Measured properties

[experimental] Ga2O3 (C2/m): Pressure at which bulk monoclinic β-Ga2O3 begins to transform to corundum-type α-Ga2O3 on compression (lower end of the reported 20–22 GPa; an observed onset, not the equilibrium pressure): value = 20 GPa
[experimental] Rb (I41/amd, powder, tI4 to oC16, 300 K): tI4 (Rb-V) to oC16 (Rb-VI): value = 48.5 GPa
[experimental] Cr2HgS4 (Fd-3m, 300 K): Approximate hydrostatic pressure at which the Eg Raman mode of cubic HgCr2S4 splits and the Raman intensity drops at 300 K, attributed to the Fd-3m to tetragonal I41/amd transition (which X-ray diffraction places at 20 GPa): value = 13 GPa
[experimental] B (R-3m, 293 K): Zero-pressure bulk modulus describing how the cell volume of alpha-boron shrinks under hydrostatic pressure up to 60 GPa at 293 K (third-order Birch-Murnaghan fit, V0 = 261.94 A^3 per hexagonal cell, K' = 3.0): value = 224 GPa
[experimental] Ga2Se3 (Cc): Hydrostatic pressure at which the band gap of vacancy-ordered beta-Ga2Se3 almost stops widening under compression: dEg/dP, positive at ambient pressure, falls gradually to about zero here (the highest pressure measured), which the authors take to suggest a direct-to-indirect crossover: value = 7 GPa
[experimental] TeO3 (R-3c, powder): Pressure up to which the ambient R-3c (VF3-type) phase persists on room-temperature compression without a pressure medium; a lower bound, being the highest pressure reached, with no phase transition seen by Raman scattering: value = 110 GPa
[experimental] TaIrTe4 (Pmn21, pressure-distorted orthorhombic-derived phase, 300 K): onset of lattice distortion from ambient Pmn21 phase, seen in (002) d-spacing: value = 23.3 GPa
[experimental] BaMoO4 (I41/a, powder): Hydrostatic pressure at which scheelite BaMoO4 transforms to its first high-pressure phase on compression; reversible, with no observable hysteresis: value = 5.8 GPa